Values from experiment

composition & method & value [1e-5 1/K] \\
\hline
Ca (Fm-3m, polycrystal, 800 K): Volume thermal expansion coefficient of bcc (beta) calcium, the phase that replaces fcc Ca above about 716 K, at 800 K and ambient pressure (the value for the bcc phase itself, not a difference from fcc; three times the linear coefficient) & experiment & 7.8 \\